It takes 0.97 eV to lift an electron across the gap of SnSe0.67S0.3I0.03. How wide is the gap in Cs2TiI6? It's 1.02 eV.